compound & method & value [Zn mole fraction x] \\
\hline
ZnSe (F-43m): Zn fraction x in zinc-blende Hg1-xZnxSe at which the band gap passes through zero (about 94% of ZnSe's Zn replaced by Hg); with more Zn it is a semiconductor, with less an inverted-band semimetal & experiment & 0.06 \\